What is the band gap of BiCuOS0.5Se0.5? It is about 0.89 eV.

It takes about 0.7 eV to lift an electron across the band gap of PdS2.